Bi2Ga4O9 is a semiconductor. Its band gap is approximately 2.75 eV. For Ge0.969Ga0.026Mo0.005O2, Eg = 4.6 eV. Consider Ga1.2In0.8O3, which has a band gap of 3.82 eV. How wide is the band gap in lanthanum gallium oxide? It's 4.4 eV. Gallium monosulfide's band gap is approximately 2.5 eV. For BaGa2SiSe6, the band gap is 2.88 eV.